The valence and conduction bands of K2Ti6O13 are separated by about 3.5 eV. Ti4Co2O is metallic, so its band gap is 0 eV. The valence and conduction bands of Gd2TiZnO6 are separated by 3.8 eV. The valence and conduction bands of TiIrSb are separated by 2.4 eV. For Ti, the band gap is zero. For Ti5S, the band gap is zero. Going from TiOBr to Zn2TiO4, the band gap rises from 1.65 eV to 3.44 eV. Cs2Sn0.25Ti0.75Br6 ($E_g$ = 1.81 eV) is a semiconductor. Ti3Sb has no band gap: it is a metal.